Mn2Al3 is metallic, so its energy gap is 0 eV. E_g(Si2Al4O4N4) = 5.0 eV. AgAlSnSe4 is characterized by an energy gap of about 1.85 eV. What is the energy gap of uranium dialuminide (UAl2)? It has none, as it is a metal. ThNi2Al3 is a metallic conductor, and has no energy gap. Al0.28In1.72Se3 is a semiconductor. Its energy gap is approximately 2.0 eV. The energy gap of zirconium trialuminide is 0 eV, as it is metallic. LaAl3Au is a metallic conductor, and has no energy gap. The energy gap of ytterbium orthoaluminate is about 5.0 eV. The valence and conduction bands of CeFe2Al10 are separated by about 0.06 eV.